Ce2SiS5 is known to have a band gap of 2.34 eV. Ti3SiC2 is metallic, so its band gap is 0 eV. YFe2SiC has a band gap of 0 eV. It is a metal. Bi12SiO20 has a 3.25 eV band gap.